Band gap
- potassium fluoride: 10.8 eV
- lead chloride fluoride (PbClF): 5.2 eV